The gap in KAgPSe3 amounts to around 2.39 eV. SrPd2P2 is a metallic conductor, and has no gap.